Energy gap
- TbCo₉Si₄: 0 eV
- TbMn₂O₅: 1.4 eV
- Tc₂Zr: 0 eV
- ytterbium telluride (YbTe): 1.8 eV
- Ce₂TeO₂: 2.1 eV
- Ag₂SnTe₃: 0.08 eV